Ru2Y is metallic, so its band gap is 0 eV.

BaRu2As2 is metallic, so its band gap is 0 eV.